MgB₇
Band-gap energy: 1.9 eV

Mg(SbO₃)₂
Band-gap energy: 4.05 eV

Mg₂Si
Band-gap energy: 0.78 eV

Sr₂MgMoO₆
Band-gap energy: 2.7 eV

MgAl₂S₄
Band-gap energy: 4.14 eV

LaMg₆Ga₆S₁₆
Band-gap energy: 3.0 eV